What is the bandgap of Hf0.3Ti0.7Se2? It is 0.1 eV.

HfNiSn's bandgap is 0.49 eV.

HfRuP is metallic, so its bandgap is 0 eV.

The valence and conduction bands of Hf₃N₄ are separated by 1.8 eV.